Some typical values of the gap are 1.36 eV for GeS0.46Se0.54 and 5.68 eV for MgGeO3.